Laboratory data

[measured] Sb (R-3m, powder, 295 K): Second-neighbour Sb-Sb distance (three contacts between layers) under a hydrostatic pressure of 2.22 GPa; the value itself, not a change: value = 3.253 A
[measured] GaP (F-43m, nanostructure): Hexagonal lattice constant c (two bilayers) of GaP grown in the wurtzite structure instead of zinc blende (the value itself, not a difference): value = 6.3353 A